Table 8. Bandgap of some solids
Material	E_g (eV)
YCo2	0
BiYWO6	2.71